Experimental results

[experimental] CuH9C4IN (P21/c, 100 K): unit cell = 11.05 Å³ per atom
[experimental] C2HO4N3 (P21/c, 153 K): unit cell = 11.54 Å³ per atom
[experimental] C4H5N3BrCl (P-1, 158 K): unit cell = 11.97 Å³ per atom
[experimental] C7H10ClN2O2 (P-1, 294 K): unit cell = 10.38 Å³ per atom
[experimental] BiRhSe (P213): unit cell = a = 6.283 Å
[experimental] Mn1.5Co1.5TeO6 (R-3, 295 K): unit cell = a = 8.727 Å, c = 10.564 Å
[experimental] P4O6 (P21/m): unit cell = a = 6.43 Å, b = 7.887 Å, c = 6.812 Å
[experimental] AsH11C3NO4 (P21/c, 293 K): unit cell = 9.22 Å³ per atom
[experimental] RuNiSb6 (Im-3): unit cell = a = 9.178 Å
[experimental] Ba2Co9O14 (R-3m, 293 K): unit cell = a = 5.696 Å, c = 28.924 Å, 10.84 Å³ per atom
[experimental] BaMnFeF7 (C2/c, powder): unit cell = a = 13.797 Å, b = 5.343 Å, c = 14.764 Å
[experimental] LiAl0.6Zn0.4 (Fd-3m): unit cell = a = 6.299 Å